{"formula": "PbHg3Ti4O12 (Im-3, powder, cubic A-site-ordered quadruple perovskite, UV-Vis-NIR absorption)", "source": "experimental", "band gap [eV]": 2.12}
{"formula": "Ga1.8In0.2O3 (C2/m, beta-Ga2O3 type, monoclinic, diffuse reflectance, 300 K)", "source": "experimental", "band gap [eV]": 4.36}